$E_g$(ScCuS2) = 2.05 eV.

Consider Cu3LuS3, which has an energy gap of around 1.5 eV.

How wide is the energy gap in Cu4SnS4? It's about 0.92 eV.

With an energy gap of approximately 4.0 eV, CuB2O4 is a wide-gap material.